Eu(ZnAs)₂ and Eu₃S₄ have band gaps of 1.12 and 1.7 eV, respectively.